Sr0.5Rb0.5BiO3 is a metallic conductor, and has no energy gap. The energy gap of Sr2Ni0.4Zn0.6TeO6 is about 3.86 eV. For Sr3Ti2O7, the energy gap is 3.2 eV. The accepted value for the energy gap of Cu2HgSnS4 is 0.9 eV. The accepted value for the energy gap of CsSnBrCl2 is 2.42 eV. CsSnBr2.01Cl0.99 and TlSn2I5 have energy gaps of 2.1 and 2.14 eV, respectively. The accepted value for the energy gap of InCuSnS4 is 1.52 eV. CsSnIBr2's energy gap is 1.65 eV. AlSnBO4 has a 3.73 eV energy gap.